| Material | Forbidden gap (eV) |
|---|---|
| BeSe | 4.2 |
| Nb3Be | 0 |
| ReBe22 | 0 |
| BeTe | 2.8 |
| Be0.6Zn0.4O | 5.01 |
| NpBe13 | 0 |
| Be2SiO4 | 8.5 |
| Nb2Be17 | 0 |
| KBe2BO3F2 | 8.43 |
| Zn0.59Be0.41Se | 3.64 |